The conduction band of Li₂SrSnS₄ lies approximately 3.1 eV above its valence band. Rh₂Sr is metallic, so its gap is 0 eV. The gap in strontium oxide amounts to 5.8 eV. Another example is Sr₂SnSe₃F₂, with a gap of 2.24 eV. For Sr₂SiS₄, $E_g$ = 4.35 eV. SrHgSnS₄ is a semiconductor with a gap of around 2.72 eV.